| Compound | Band gap (eV) |
|---|---|
| rubidium hexaiodotellurate (Rb2TeI6) | 1.43 |
| Sr0.5Rb0.5BiO3 | 0 |
| NbRe | 0 |
| rhenium disilicide (ReSi2) | 0.13 |
| V3Re | 0 |
| rhenium sulfide selenide | 1.39 |
| V3Re7 | 0 |
| TaReSi | 0 |
| rhenium trioxide | 0 |
| Re2Zr | 0 |